{"formula": "Ni3Te2MoO10 (P212121, 293 K)", "source": "experimental", "unit cell": "a = 4.947 Å, b = 10.178 Å, c = 17.558 Å, 13.81 Å³ per atom"}
{"formula": "YNiBi (F-43m, powder)", "source": "experimental", "unit cell": "a = 6.408 Å"}
{"formula": "Ni1.25Mn1.75Sn (Fm-3m, 295 K)", "source": "experimental", "unit cell": "a = 6.08 Å"}
{"formula": "Zn0.99Mn0.01In2Se4 (I-42m)", "source": "experimental", "unit cell": "a = 5.719 Å, c = 11.514 Å"}
{"formula": "KDyS2 (R-3m, 294 K)", "source": "experimental", "unit cell": "a = 4.032 Å, c = 21.89 Å, 25.68 Å³ per atom"}
{"formula": "Zr0.9802Sc0.0198O1.9901 (P42/nmc, nanostructure)", "source": "experimental", "unit cell": "c = 5.176 Å"}
{"formula": "YbHCl (P4/nmm, powder)", "source": "experimental", "unit cell": "c = 6.801 Å"}
{"formula": "Th2N2Te (I4/mmm)", "source": "experimental", "unit cell": "a = 4.094 Å, c = 13.014 Å"}